Experimental results

composition & method & magnetic order \\
\hline
DyBiPt (F-43m, in a type-II pattern, at 0.12 K, by neutron diffraction, on a single crystal) & experiment & antiferromagnetic \\
AlNdPt (Pnma, by magnetic measurements, at low temperature) & experiment & ferromagnetic \\